The conduction band of Cs₂Cd₃Te₄ lies about 2.45 eV above its valence band. CsCdCeSe₃ is a semiconductor. Its bandgap is about 2.4 eV. Cs₂CdSn₃Se₈ has a bandgap of approximately 2.16 eV. The accepted value for the bandgap of CsYSiS₄ is about 3.8 eV. CsCuZrS₃ exhibits a bandgap of 1.42 eV. What is the bandgap of Cs₂LiYBr₆? It is 5.7 eV.